Band gap
- Bi4Br3IO4: 2.02 eV
- GeI2: 2.59 eV
- I: 1.3 eV
- Tl4CdI6: 2.8 eV
- BaBrI: 5.58 eV
- NbI5: 1.0 eV